Measured properties

composition, source, value [site occupancy fraction]
"InAgSe2 (I-42d, powder): Refined fraction of the Ag (4a) sites occupied by Zn in Ag0.95Zn0.05InSe2, against 0.0011 of the In (4b) sites, with the total Zn constrained to 0.05: the Zn sits almost wholly on Ag sites", lab-measured, 0.0497